Measured properties

YbHI (P4/nmm, powder) | experimental | unit cell c = 8.76 Å
Hf3Rh5 (Pbam) | experimental | unit cell a = 5.58 Å, b = 10.73 Å, c = 4.25 Å, 15.9 Å³ per atom
Zn0.97Ga0.03O (P63mc, doped, hexagonal wurtzite, 300 K) | experimental | unit cell c = 5.2 Å
Fe3Si (Fm-3m, powder, cubic AlFe3-type, 300 K) | experimental | unit cell a = 5.65 Å
HgH4C2S2O8F6 (P-1, 295 K) | experimental | unit cell 13.0 Å³ per atom
Cr2GeC (P63/mmc, powder) | experimental | unit cell a = 2.95 Å
AsSbO3 (P21/c) | experimental | unit cell a = 4.58 Å
Hg3Te2Br2 (I213) | experimental | unit cell a = 9.54 Å, 31.0 Å³ per atom
NdB6 (Pm-3m) | experimental | unit cell a = 4.13 Å
Ge (Fd-3m, powder) | experimental | unit cell a = 5.66 Å
KMoAsO6 (Pnma, 293 K) | experimental | unit cell a = 10.68 Å, b = 6.62 Å, c = 6.98 Å, 13.7 Å³ per atom
Y2CF2 (P-3m1, powder) | experimental | unit cell c = 6.29 Å
Na6S2ClO8F (Fm-3m) | experimental | unit cell a = 10.15 Å, 14.5 Å³ per atom
Pr3SnN (Pm-3m, powder) | experimental | unit cell a = 4.97 Å
C8H12Br2Se (C2/c, 100 K) | experimental | unit cell 10.7 Å³ per atom
K2CdC4N4 (Fd-3m) | experimental | unit cell a = 12.84 Å, 24.1 Å³ per atom
H4C6BrClO (I41/a, 296 K) | experimental | unit cell a = 26.65 Å, c = 3.96 Å, 13.5 Å³ per atom
ZrSiO4 (I41/amd, zircon, tetragonal) | experimental | unit cell a = 6.61 Å, c = 5.98 Å
CdP4H28C4N2O18 (P21/c, 298 K) | experimental | unit cell 8.9 Å³ per atom
Cd0.95Zn0.05S (P63mc) | experimental | unit cell a = 4.13 Å, c = 6.69 Å
ScGa6Fe6 (Immm) | experimental | unit cell a = 5.01 Å, b = 8.43 Å, c = 8.61 Å, 14.0 Å³ per atom
Co2.28Ni0.72V2O8 (Cmce, 20 K) | experimental | unit cell a = 6.01 Å, b = 11.46 Å, c = 8.29 Å
KHCO3 (P21/c) | experimental | unit cell 12.8 Å³ per atom
AlMnCo2 (Fm-3m) | experimental | unit cell a = 5.75 Å